Take the forbidden gap of silver bismuth tetraiodide to be 1.72 eV. BiRh is a metal (E_g = 0 eV). The conduction band of ErV2BiO8 lies about 2.63 eV above its valence band. KBi3S5's forbidden gap is 1.26 eV. Silver bismuth selenide (AgBiSe2) possesses a forbidden gap of 0.6 eV. For NaBi3O4Cl2, the forbidden gap is about 3.04 eV.